Some typical values of the band gap are 4.7 eV for SrGa₂O₄ and 0.13 eV for GaNb₄S₈.